The band gap is 2.42 eV for CsAgCdS₂, 2.2 eV for Cs₂AgF₄, 2.6 eV for AgBr and 0 eV for NiAg₂O₂.